The band gap is 2.2 eV for cesium hexabromotellurate (Cs₂TeBr₆), 2.12 eV for CsZnErTe₃, 0 eV for Cs₂Cr₃As₃, 2.07 eV for Cs₃Bi₂I₆Cl₃, 2.4 eV for CsAgTeS₃, 1.0 eV for Cs₄CuSb₂Cl₁₂, 3.38 eV for Cs₂CdGe₃S₈, 2.47 eV for Cs3Bi0.4Sb1.6Br9, 1.4 eV for CsSnI₂Br and 3.33 eV for CsBa₂GeS₄Cl.